Some typical values of the band gap are 2.28 eV for LaFS0.25Se0.75, 2.38 eV for MgDy2S4, 3.3 eV for boron thiophosphate and 2.8 eV for lanthanum fluoride sulfide (LaSF).